CsPbBrCl₂
Band gap: 2.88 eV

table salt (NaCl)
Band gap: 8.7 eV